- VPtGe (Pnma, powder): unit cell (lab-measured) a = 6.12 Å, b = 3.95 Å, c = 7.44 Å
- Mn2As2O7 (C2/m, 295 K): unit cell (lab-measured) 12.6 Å³ per atom
- PdPt (Fm-3m): unit cell (lab-measured) a = 3.9 Å
- C14H13NO2 (P-1, 296 K): unit cell (lab-measured) 9.8 Å³ per atom
- CdBiS2Cl (Pnma, 293 K): unit cell (lab-measured) a = 9.54 Å, b = 3.97 Å, c = 12.54 Å, 23.8 Å³ per atom
- MnH11C5NO6 (Cc): unit cell (lab-measured) 9.5 Å³ per atom
- Rb2KNiF6 (Fm-3m, powder): unit cell (lab-measured) a = 8.73 Å
- Zn0.416Cd0.584WO4 (P2/c, 295 K): unit cell (lab-measured) a = 4.88 Å, b = 5.78 Å, c = 5 Å
- HgH8C6Br2N2 (P-1, 100 K): unit cell (lab-measured) 12.8 Å³ per atom
- Al4Bi2O9 (Pbam): unit cell (lab-measured) a = 7.72 Å, b = 8.11 Å, c = 5.7 Å, 11.9 Å³ per atom
- CeP2H2CO6 (C2/m, 296 K): unit cell (lab-measured) 12.2 Å³ per atom
- YSn3 (Pm-3m): unit cell (lab-measured) a = 4.67 Å
- CaTiO3 (Pnma, powder): unit cell (lab-measured) c = 5.39 Å
- Li0.12Na0.88NbO3 (Pbcm, ceramic, orthorhombic perovskite, Pbma setting, 300 K): unit cell (lab-measured) a = 5.56 Å, b = 15.5 Å, c = 5.5 Å
- NiS2 (Pa-3, pyrite): unit cell (lab-measured) a = 5.69 Å
- Zr4Os2N (Fd-3m, powder): unit cell (lab-measured) a = 12.37 Å
- MnH4C6N2Cl2 (Pnma, 298 K): unit cell (lab-measured) a = 16.53 Å, b = 3.69 Å, c = 14.46 Å, 14.7 Å³ per atom
- Na2B29 (Cm): unit cell (lab-measured) 8.2 Å³ per atom
- C6H9O6N2SCl (P21, 293 K): unit cell (lab-measured) 10.1 Å³ per atom
- Ca2Pd3Ga (R-3m): unit cell (lab-measured) a = 5.63 Å
- C6H9O2N3 (C2/c, 120 K): unit cell (lab-measured) 9.0 Å³ per atom
- WO3 (P21/c, film, 120 nm): unit cell (lab-measured) b = 7.54 Å
- LaAl0.15Ge0.85 (Pnma): unit cell (lab-measured) a = 8.45 Å, b = 4.14 Å, c = 6.14 Å
- Ni0.7Al2S3.7 (P-3m1, 295 K): unit cell (lab-measured) a = 3.61 Å, c = 11.98 Å
- Sr2Fe2O5 (Pbcm, 295 K): unit cell (lab-measured) c = 15.58 Å
- LaCo0.9Ni0.1O3 (R-3c, 295 K): unit cell (lab-measured) a = 5.45 Å
- Sr2CuBr2O2 (I4/mmm): unit cell (lab-measured) a = 3.99 Å, c = 17.14 Å, 19.5 Å³ per atom
- C10H9NO4 (P-1, 293 K): unit cell (lab-measured) 9.7 Å³ per atom
- Co1.2Fe2.8N (Pm-3m, 25 nm): unit cell (lab-measured) a = 3.77 Å
- Bi12PbO20 (I23, 293 K): unit cell (lab-measured) a = 10.29 Å, 16.5 Å³ per atom
- Bi4Te5 (P-3m1): unit cell (lab-measured) c = 54.33 Å
- Fe3Sn (P63/mmc, powder): unit cell (lab-measured) a = 5.46 Å, c = 4.36 Å